Laboratory data

MnH6C4N6O3 (P21/c, 123 K) was studied experimentally, and its unit cell equals 11.75 Å³ per atom.
RbHSO4 (Pc, phase II, ferroelectric monoclinic, Pn setting, 150 K) was studied experimentally, and its unit cell equals a = 14.265 Å, b = 4.585 Å, c = 14.279 Å.
As measured, Y2CI2 (P-3m1) is found to have a unit cell of a = 3.922 Å, c = 10.404 Å.
Pd0.917Y0.083 (Fm-3m) was studied experimentally, and its unit cell equals a = 3.954 Å.
DyTlS2 (R-3m) was studied experimentally, and its unit cell equals a = 3.998 Å, c = 22.41 Å.
NdCoB5O10 (P21/c) was studied experimentally, and its unit cell equals 9.17 Å³ per atom.
As measured, Tm2Zn17 (R-3m) is found to have a unit cell of a = 8.937 Å, c = 13.109 Å, 15.91 Å³ per atom.
Y2.94Yb0.06Al5O12 (Ia-3d, doped, garnet, cubic, 296 K) was studied experimentally, and its unit cell equals a = 12.03 Å.
GaMo4Se8 (R3m, 30 K) was studied experimentally, and its unit cell equals a = 7.221 Å, c = 17.438 Å, 20.19 Å³ per atom.
Co(AsO3)2 (P-31m, powder) was studied experimentally, and its unit cell equals a = 4.777 Å, c = 4.497 Å.
K2Hg3(GeS4)2 (C2, 293 K) was studied experimentally, and its unit cell equals a = 9.595 Å, b = 8.361 Å, c = 9.664 Å.
As measured, CrNiO4 (Cmcm) is found to have a unit cell of a = 5.484 Å, b = 8.22 Å, c = 6.127 Å, 11.51 Å³ per atom.
AgH4C6NO2 (P21/c, 298 K) was studied experimentally, and its unit cell equals 10.83 Å³ per atom.
CdH14C6Br3N (P21/c, 295 K) was studied experimentally, and its unit cell equals 11.57 Å³ per atom.
EuCl3O12 (P63/m) was studied experimentally, and its unit cell equals a = 9.25 Å, c = 5.749 Å, 13.31 Å³ per atom.
MnSbSe2I (C2/m, 153 K) was studied experimentally, and its unit cell equals 27.15 Å³ per atom.
TlC6OF5 (P-1, 213 K) was studied experimentally, and its unit cell equals 13.41 Å³ per atom.
Rb2LiLaB2O6 (P21/c, 296 K) was studied experimentally, and its unit cell equals 15.03 Å³ per atom.
Li0.2Zn0.8Ge1.2Ga0.8N3 (P63mc) was studied experimentally, and its unit cell equals c = 5.169 Å.
As measured, RbAuSe (Cmcm) is found to have a unit cell of a = 6.782 Å, b = 8.332 Å, c = 6.744 Å, 31.76 Å³ per atom.
Ba2GeSe4 (P21/m) was studied experimentally, and its unit cell equals 30.72 Å³ per atom.
As measured, Zn2AsH3O6 (P21/c) is found to have a unit cell of 10.46 Å³ per atom.
As measured, CaMnB2O5 (P21/c) is found to have a unit cell of 10.90 Å³ per atom.
Ce2SeN2 (P-3m1) was studied experimentally, and its unit cell equals c = 7.048 Å.
RhSn (P213, cubic chiral B20 (FeSi type), 300 K) was studied experimentally, and its unit cell equals a = 5.131 Å.
As measured, MnP2HO7 (P21/c) is found to have a unit cell of 11.04 Å³ per atom.
As measured, SiO2 (C2/c, powder, moganite, monoclinic I2/a, 100 K) is found to have a unit cell of a = 8.711 Å, b = 4.864 Å, c = 10.714 Å.
PrCo4Al (P6/mmm, 295 K) was studied experimentally, and its unit cell equals a = 5.075 Å, c = 4.043 Å.
Rb2SeCl6 (Fm-3m) was studied experimentally, and its unit cell equals a = 9.978 Å, 27.59 Å³ per atom.
As measured, C10H8CuF6O4 (P-1, 173 K) is found to have a unit cell of 10.74 Å³ per atom.
CsSb2F7 (C2/c) was studied experimentally, and its unit cell equals 18.57 Å³ per atom.
As measured, SrIr2B2 (Fddd) is found to have a unit cell of c = 6.027 Å.